Measured properties

- InP (F-43m): Depth of the Ni2+/Ni+ double-acceptor level (electron trap) below the conduction band minimum in Ni-doped n-type InP; positive means inside the gap (±0.02 eV): value (experimental) 0.27 eV
- Cu2O (Pn-3m, film): Hole-trap level assigned to the single copper vacancy in Cu2O, as the activation energy for hole emission, measured upward from the valence band edge: value (experimental) 0.45 eV
- Sn (Fd-3m, film): Bowing parameter b of the indirect L-point gap of diamond-cubic Sn(1-x)Ge(x), where the gap lies b*x*(1-x) below the straight line between alpha-Sn (fixed at -0.035 eV) and Ge (0.655 eV); fitted to Ge-rich films only, x above about 0.94, near room temperature: value (experimental) 0.99 eV
- InP (F-43m): Height above the valence-band maximum of the Co2+/Co3+ acceptor level of dilute Co on the In site in InP: value (experimental) 0.24 eV
- LiGaS2 (Pna21): Photon energy of the photoluminescence band assigned to sulfur vacancies (F-centres) on the more stable of the two inequivalent S sites in vacuum-annealed LiGaS2: value (experimental) 2.98 eV
- ZnSnP2 (I-42d, powder): Band gap (the value itself, not a shift) of nearly ordered chalcopyrite ZnSnP2 with few paired Zn-on-Sn and Sn-on-Zn antisites: long-range order parameter 0.94, Zn on 1.6% of Sn sites by Rietveld refinement; the gap falls as antisites increase, to 1.37 eV at order parameter 0.54: value (experimental) 1.6 eV
- SrTiO3 (Pm-3m): Approximate increase of the direct band gap of SrTiO3 on doping with 0.7 wt% Nb (doped minus undoped crystal; positive means wider), the same from 10 to 300 K: value (experimental) 0.03 eV
- CuBr (F-43m, 300 K): Bowing parameter b of the lowest exciton energy E0 (at the fundamental gap) in zincblende CuBr(x)I(1-x) over the whole composition range at room temperature, defined by E0 = x E0(CuBr) + (1-x) E0(CuI) - b x(1-x). Positive b means the alloy lies below the straight line between CuBr (3.03 eV) and CuI (3.06 eV), so replacing a little Br by I lowers E0: value (experimental) 0.5 eV
- AlSb (F-43m, film): Bowing parameter of the E1 interband transition (a higher critical point, not the fundamental gap) in Al(1-x)In(x)Sb, from layers with In fraction x = 0.45 to 1. It is the coefficient of x*(1-x); in the usual convention a positive value puts the energy below the straight line between AlSb and InSb: value (experimental) 0.752 eV
- ZnTe (F-43m): Band-anticrossing coupling constant C between the localized Se level and the conduction band in Te-rich ZnTe1-xSex (the coupling is C*sqrt(x) and pushes the conduction band edge down), fitted to the measured composition and pressure dependence of the gap: value (experimental) 1 eV
- Lu2SiO5 (P21/c, nanostructure): Photon energy of the Ce3+ 5d to 4f emission band (430 nm) assigned to Ce on the 9-oxygen-coordinated Lu site of P21/c Lu2SiO5 with 1 at.% Ce; a transition between the dopant's own levels, not the host band gap: value (experimental) 2.9 eV
- ScPO4 (I41/amd, powder, 300 K): Peak energy of the self-trapped-exciton emission (not the band gap) with 50% of the Sc replaced by Y, down from 5.94 eV in pure ScPO4; it stays near 5.2 eV with more Y: value (experimental) 5.21 eV
- Cu2O (Pn-3m, film): Thermal activation energy of the resistivity (Arrhenius fit, 200-300 K) of Cu2O doped with 0.6 at.% Cl; the authors tentatively take it as the depth of a donor level below the conduction band (positive = deeper in the gap): value (experimental) 0.4 eV
- Cs2Te (Pnma, film): Photoemission threshold (band gap plus electron affinity, i.e. ionisation energy) of the thickest of three Cs2Te films, grown from 15.1 nm of evaporated Te and 92.3 nm of Cs; the final film thickness and crystal face are not reported: value (experimental) 3.37 eV
- ZnSe (F-43m): Binding energy of dilute Li on a substitutional (presumably Zn) site in ZnSe, positive for bound, derived from its observed loss from that site above about 500 K: value (experimental) 1.38 eV
- InAs (F-43m, random alloy without CuPt ordering, 77 K): bowing of the energy gap with Sb composition, parabolic fit to PL-derived gaps: value (experimental) 0.87 eV
- GaN (P63mc): Migration barrier (not formation energy) of the isolated, negatively charged Ga vacancy, +/-0.1 eV, from the annealing out near 600 K of half of about 6e17 cm-3 irradiation-made vacancies: value (experimental) 1.8 eV
- ZnS (F-43m, 6 K): Optical ionisation energy of a dilute Ni impurity in ZnS at 6 K, taking Ni2+ (d8) to Ni+ (d9) with an electron from the valence band, i.e. the height of the Ni2+/Ni+ acceptor level above the valence-band top: value (experimental) 2.458 eV
- SiC (P63mc, 6-layer polytype): Energy of a 3T2 excited level of neutral Mo4+ above its 3A2 ground level, on a quasi-cubic Si site in 6H-SiC (the higher of two zero-phonon absorption lines identified by magnetic resonance; not a distance from a band edge): value (experimental) 1.169 eV
- GaN (F-43m, film): Direct band gap E0 of GaN in the wurtzite structure, exciton binding allowed for; zinc-blende GaN measured in the same study has 3.22 eV, so going from zinc blende to wurtzite widens the gap by 0.23 eV: value (experimental) 3.45 eV
- Ga2S3 (Cc, 10 K): Depth below the conduction band edge of the deep native donor level in undoped monoclinic Ga2S3, from which the red 1.93 eV donor-acceptor emission starts at 10 K; linked to S vacancies by interpretation of the luminescence, not by direct identification: value (experimental) 1.1 eV
- TiO2 (C2/m, nanostructure): Band gap of bronze TiO2(B) containing oxygen vacancies (vacuum-annealed at 350 C; F-centres seen by EPR; vacancy amount and site not determined), at room temperature. This is the gap itself, not a shift: the air-annealed, nearly stoichiometric sample has 3.24 eV, so the vacancies narrow the gap by 0.21 eV: value (experimental) 3.03 eV
- CsI (Pm-3m, film, 78 K): Hydrostatic (volume, not biaxial) deformation potential of the first, lowest exciton peak of CsI at 78 K, from its linear shift with pressure; negative means the peak falls in energy on dilation and rises under compression: value (experimental) -2.1 eV
- CoSi2 (Fm-3m): Effective formation enthalpy of one thermal vacancy in CoSi2, about 1.1 eV (positive means it costs energy to form), from positron lifetimes; the abstract does not say whether the vacancy is on the Si or the Co sublattice: value (experimental) 1.1 eV
- SiC (P63mc, 4-layer polytype, 4 K): Ionisation energy of the Ga acceptor in 4H-SiC (sites not resolved): acceptor level measured upward from the valence-band maximum, dilute Ga doping: value (experimental) 0.267 eV
- Ga2O3 (C2/m): Photon energy of the absorption peak that lifts an electron from the valence band into the in-gap level of the neutral tetrahedral-site Ga(I) vacancy (0 to -1 charge state; probably the split-vacancy form). A vertical optical transition, measured upward from the valence band; assigned by comparison with hybrid DFT: value (experimental) 2.2 eV
- TiO2 (Pbcn, powder): Band gap of anatase TiO2 (indirect, about 3.2 eV), against about 3.18 eV (indirect) for Pbcn TiO2-II in the same study. The value is anatase's gap itself, not a difference: changing from Pbcn to anatase leaves the gap almost unchanged (about 0.02 eV higher): value (experimental) 3.2 eV
- GaAgS2 (I-42d, powder): Highest band gap among AgGaS2-CuGaS2 powders with 20% to 100% of the Ag replaced by Cu (the gap itself, not a shift; it is nearly constant over this range): value (experimental) 2.35 eV
- GaSe (R3m): Energy of the acceptor level above the valence-band top (positive = into the gap) in p-GaSe doped with 0.1 to 1 at.% Mn, from the 1.82 eV conduction-band-to-acceptor emission; the lattice site of Mn is not stated: value (experimental) 0.3 eV
- SnO2 (P42/mnm, powder): shift of the valence-band features to higher binding energy (further below the Fermi level) from undoped SnO2 to 3% Sb: value (experimental) 0.45 eV
- HgSe (F-43m, 4.2 K): Energy of the resonant Cr2+/Cr3+ donor level above the conduction-band edge in Cr-doped HgSe at 4.2 K (positive means inside the conduction band); approximate, from the Fermi level, which is pinned at about 2.5e18 electrons per cm3 for Cr contents above about 5e18 per cm3: value (experimental) 0.16 eV
- LiBr (Fm-3m): Formation energy of one Schottky pair in LiBr (one Li vacancy plus one Br vacancy), per pair; positive means that creating the pair costs energy: value (experimental) 1.8 eV